Experimental results

ZrC (Fm-3m): Nb fraction x at which the measured thermal expansion coefficient of Zr(1-x)Nb(x)C solid solutions is lowest; the alloys expand less than either pure ZrC or pure NbC | measured | value 0.4 Nb fraction x of the metal sites